BaGa₂GeS₆ possesses a bandgap of around 3.26 eV.

How wide is the bandgap in CuGaS0.5Se1.5? It's about 1.87 eV.